Measured properties

- SmSF (P4/nmm, powder): unit cell (experimental) a = 3.876 Å
- K4GeO4 (P21/c): unit cell (experimental) 18.23 Å³ per atom
- C6H15N3O7 (P21): unit cell (experimental) a = 7.851 Å, b = 5.441 Å, c = 12.806 Å
- Ca3Mn2O7 (Cmcm): unit cell (experimental) a = 19.37 Å, b = 5.27 Å, c = 5.27 Å, 11.21 Å³ per atom
- UAu2 (P-3m1): unit cell (experimental) a = 4.756 Å, c = 3.109 Å, 20.30 Å³ per atom
- Re0.95W0.05B2 (P63/mmc): unit cell (experimental) a = 2.901 Å, c = 7.492 Å
- HgHOF (P212121): unit cell (experimental) a = 4.963 Å, b = 5.92 Å, c = 6.857 Å, 12.59 Å³ per atom
- C14H7ClN2 (P-1, 274 K): unit cell (experimental) 11.19 Å³ per atom